AgRhO2 (Eg = 1.7 eV) is a semiconductor.

K2Ag2SnS4 is a semiconductor with a gap of around 2.66 eV.

For Ag2SrSiS4, the gap is 2.08 eV.

AgGa0.5In0.5Se2's gap is about 1.4 eV.

Eg(Ba3Sc2Ag2Se2O5) = 2.58 eV.

AgTlS2 exhibits a gap of 1.1 eV.

The valence and conduction bands of AgAsSe2 are separated by about 0.9 eV.

With a gap of 3.86 eV, silver sulphate is a wide-gap material.

Silver bismuthate has a 0.87 eV gap.

Silver molybdate is a wide-gap material whose gap is 3.38 eV.